Gadolinium(III) sulfide and Ba2AlSbS5 have bandgaps of 2.55 and 2.57 eV, respectively.

Take the bandgap of Rb2Hg6S7 to be 1.55 eV.

The bandgap in BaGa2SiS6 amounts to 3.75 eV.